What is the energy gap of KEuGeS4? It is 1.71 eV. The accepted value for the energy gap of Na0.3K0.7Ag2PS4 is 2.89 eV.